For BiCuOS0.5Se0.5, the bandgap is about 0.89 eV. Mg3Sb1.5Bi0.5 has a 0.28 eV bandgap. The conduction band of Ge₃Bi₂Te₆ lies 0.24 eV above its valence band. With a bandgap of 3.64 eV, Zn0.59Be0.41Se is a wide-gap material. BeGeN₂ is a wide-gap material with a bandgap of about 4.9 eV. Cd0.95Be0.05Te exhibits a bandgap of approximately 1.64 eV.